BaSF
Band-gap energy: 2.7 eV

BaC6
Band-gap energy: 0 eV

BaBrI
Band-gap energy: 5.58 eV

BaHgSe2
Band-gap energy: 1.56 eV

Ba2LaBiO6
Band-gap energy: 1.6 eV

Ba0.6Sr0.4TiO3
Band-gap energy: 3.1 eV